What is the band gap of Si4P4Ru? It is around 1.9 eV. LaRhSi is a metal (E_g = 0 eV). SiSe2 is a semiconductor whose band gap is 2.4 eV. LaCo9Si4 is a metal (E_g = 0 eV). TaSi2 is a metallic conductor, and has no band gap. CeSi2 is metallic, so its band gap is 0 eV.